What is the forbidden gap of VI3? It is about 0.7 eV.

V6C5 is metallic, so its forbidden gap is 0 eV.

Consider Rb2LiVO4, which has a forbidden gap of around 3.8 eV.

The conduction band of ScV0.5P0.5O4 lies 3.46 eV above its valence band.

For V3Sn, the forbidden gap is zero.

How wide is the forbidden gap in GaV4Se8? It's around 0.17 eV.